Reported measurements

LaIrSi3 (I4mm, powder, BaNiSn3-type tetragonal, 300 K) | measured | unit cell a = 4.278 Å, c = 9.831 Å
BaCrO4 (Pnma, powder) | measured | unit cell a = 9.117 Å, b = 5.526 Å, c = 7.335 Å
ReH5C2O3 (P21/c, 150 K) | measured | unit cell 11.16 Å³ per atom
MgO (Fm-3m, rock salt) | measured | unit cell a = 4.211 Å
Cs2WCl6 (Fm-3m, powder) | measured | unit cell a = 10.326 Å
Na5AlS4 (Pbca, powder, orthorhombic, Na5FeO4 type) | measured | unit cell a = 12.013 Å, b = 7.053 Å, c = 21.561 Å
SmHBr (P4/nmm, powder) | measured | unit cell a = 4.204 Å
Pb0.94Sr0.06Zr0.55Ti0.45O3 (Cm, monoclinic perovskite, 300 K) | measured | unit cell a = 5.767 Å, b = 5.747 Å, c = 4.087 Å
Yb5Cu11Sn8 (Pmmn) | measured | unit cell a = 4.427 Å, b = 22.657 Å, c = 9.321 Å, 19.48 Å³ per atom
Ca(P3Os)4 (Im-3, powder) | measured | unit cell a = 8.084 Å
Cs2P3 (Fmmm) | measured | unit cell b = 9.972 Å
CeRh2Sn2 (P4/nmm, polycrystal) | measured | unit cell a = 4.472 Å
LiNdGe2 (Pnma, 200 K) | measured | unit cell a = 7.773 Å, b = 3.936 Å, c = 10.644 Å, 20.35 Å³ per atom
H9C3IN (P21/c, 295 K) | measured | unit cell 10.96 Å³ per atom
B0.67C0.33N0.67 (F-43m) | measured | unit cell a = 3.613 Å
CsNbN2 (Fd-3m) | measured | unit cell a = 8.74 Å
BiI (C2/m, 300 K) | measured | unit cell a = 14.251 Å, b = 4.43 Å, c = 19.976 Å
U (P42nm) | measured | unit cell a = 10.52 Å, c = 5.57 Å, 20.55 Å³ per atom
FeH16C4N2Cl4 (Pccn, 296 K) | measured | unit cell a = 7.263 Å, b = 7.31 Å, c = 21.739 Å, 10.69 Å³ per atom
NiI2 (P-3m1, film, 1 layer, 2 K) | measured | unit cell a = 3.88 Å
TiPOCl7 (Pbca) | measured | unit cell a = 12.42 Å, b = 12.76 Å, c = 13.51 Å, 26.76 Å³ per atom
Ca3Pt4Bi8 (Pbam, orthorhombic Ca3Pd4Bi8 type, 300 K) | measured | unit cell a = 10.868 Å, b = 17.039 Å, c = 4.143 Å
CeIrPt (Fd-3m) | measured | unit cell a = 7.65 Å
Ca2Sb2O7 (Imma, powder, 298 K) | measured | unit cell a = 7.304 Å, b = 10.225 Å, c = 7.461 Å
HgTe (F-43m) | measured | unit cell a = 6.36 Å, 32.16 Å³ per atom
C9H10O2 (P21, 173 K) | measured | unit cell 9.37 Å³ per atom
LiFe6Ge4 (R-3m) | measured | unit cell a = 5.045 Å, c = 19.66 Å, 13.13 Å³ per atom
C11H13NO6Zn (P1, 100 K) | measured | unit cell 10.45 Å³ per atom
TlCuHSeO5 (P21/m) | measured | unit cell 13.69 Å³ per atom
La0.89Fe4Sb12.02 (Im-3) | measured | unit cell a = 9.148 Å
MoRh2O6 (P42/mnm) | measured | unit cell a = 4.606 Å, c = 9.063 Å, 10.68 Å³ per atom
U2Co3O8 (Pmn21) | measured | unit cell a = 6.15 Å, b = 5.11 Å, c = 10.3 Å, 12.45 Å³ per atom